Some typical values of the energy gap are 1.8 eV for Ag2CrO4, 0 eV for Cr3B2, 2.05 eV for Bi2CrO6, 0.17 eV for Sb1.97Cr0.03Te3, 2.5 eV for MnCr2O4, 0 eV for Cr2N, 1.67 eV for CrFeO3, 0 eV for K2Cr3As3, 0.9 eV for CuSnCrS4 and 0 eV for Cr2GaC.